CsCdSmSe3
Band gap: 2.47 eV

Bi12SnO20
Band gap: 2.86 eV

SnO2
Band gap: 3.6 eV

SnTaS2
Band gap: 0 eV